The bandgap in TlBiP₂S₆ amounts to 1.81 eV. LaFS0.51Se0.49 is characterized by a bandgap of 2.35 eV.